For CsHf0.5W1.5O6, E_g = 3.5 eV.

For CsHfCuSe₃, the band gap is about 1.2 eV.

BaHf0.176Zr0.824S3's band gap is 1.88 eV.

Ba4Hf1.056Zr2.944S12 exhibits a band gap of 1.88 eV.

For HfS1.81Te0.19, the band gap is about 0.88 eV.

RbHfCuS₃ is a semiconductor with a band gap of 1.7 eV.